What is the band gap of Bi₂Pd(SeO₃)₄? It is 2.06 eV. AgBiSeO and Bi₄MoWO₁₂ have band gaps of 0.95 and 2.59 eV, respectively. For Bi₃Te, the band gap is zero.